formula, source, value [GPa]
"La2Zr2O7 (Fd-3m, powder): Onset pressure of the sluggish transition from cubic pyrochlore (Fd-3m) to a disordered cotunnite-like phase (Pnma) on compression at room temperature, from the first new X-ray reflection", experimental, 22.7
Kr (Fm-3m): Pressure at which fcc krypton begins to convert to hcp (as nanometric stacking faults) under static compression; the two phases then coexist up to at least 140 GPa, experimental, 2.7